Experiment gives Ba3Al2F12 (Pnnm) a unit cell of a = 9.869 Å, b = 10.187 Å, c = 9.502 Å, 14.05 Å³ per atom.